Experimental results

formula	unit cell (lab-measured)
ZrTl4Se4 (P-1, 296 K)	28.50 Å³ per atom
Fe0.981Si1.747Al0.253 (P4/mmm)	a = 2.717 Å, c = 5.215 Å